Na2H3C3N3O4
Band gap: 5.06 eV

NaYbS2
Band gap: 2.7 eV